The conduction band of BiRhO₃ lies around 1.3 eV above its valence band. What is the forbidden gap of NpIr₂? It has none, as it is a metal. What is the forbidden gap of NpPt₃? It has none, as it is a metal. NpAl₂ is a metallic conductor, and has no forbidden gap. NpBe₁₃ has no forbidden gap: it is a metal. LaNi₉Si₄ is a metal (Eg = 0 eV).